What is the gap of ruthenium monosilicide (RuSi)? It is around 0.26 eV. Thorium disilicide is a metal, with no gap.